The band gap in ZrSe₂ amounts to 1.2 eV. What is the band gap of PbTe0.65Se0.35? It is 0.3 eV. With a band gap of 2.25 eV, EuCdGeSe₄ is a semiconductor. Sr1.31Pb0.69GeSe4's band gap is around 1.65 eV.